CsTl0.9Cl3 is a semiconductor with a band gap of 2.5 eV.

What is the band gap of CsAgSe4? It is 1.63 eV.

$E_g$(Cs2PtI6) = 1.3 eV.

Cs3AuP2Se8 has a band gap of about 2.24 eV.